How wide is the gap in Cu3AsS3? It's approximately 1.0 eV. How wide is the gap in In2S3? It's approximately 2.0 eV. How wide is the gap in SbSBr? It's 2.22 eV. InPS4 exhibits a gap of about 3.44 eV.